LaTmS3
Energy gap: 1.6 eV

LaZn3P3
Energy gap: 0.4 eV

LaH3
Energy gap: 1.87 eV

La3Ir3O11
Energy gap: 0.06 eV

LaRu2Si2
Energy gap: 0 eV

CaLa4Ti4O15
Energy gap: 3.79 eV

Li2HgSnSe4
Energy gap: 1.93 eV

Li4SnS4
Energy gap: 3.54 eV

Li2La2Ti3O10
Energy gap: 3.64 eV

LiBiO3
Energy gap: 1.63 eV